The energy gap in Li2PtO3 amounts to approximately 2.3 eV.

Pb2MoO5 has an energy gap of 4.25 eV.

PbSeO4 has a wider energy gap (4.3 eV) than BaTi(PO4)2 (3.8 eV).